Experimental results

## As (R-3m, 295 K): Hydrostatic pressure at which the rhombohedral angle of grey (A7) arsenic, rising under room-temperature compression, jumps to 60 degrees (A7 to pseudo simple-cubic, atoms still off the cubic sites)
Measured results
value: 26.5 GPa

## TlInTe2 (I4/mcm, powder): Zero-pressure bulk modulus B0 = -V dP/dV from a third-order Birch-Murnaghan fit of cell volume against hydrostatic pressure, 1.1 to 33.5 GPa, room temperature (fitted with B0' = 7.30; uncertainty 1.2 GPa)
Measured results
value: 19.4 GPa

## RbEuFe4As4 (P4/mmm, powder, tetragonal 1144 type, 300 K): onset of tetragonal to half-collapsed tetragonal transition
Measured results
value: 10 GPa

## C2H8N2 (P21/c, 296 K): Pressure of the isostructural transition of 1,2-diaminoethane from phase I-alpha to phase I-beta (both P21/c) on compression at 296 K, marked by jumps in the cell dimensions and the N...N distance
Measured results
value: 0.2 GPa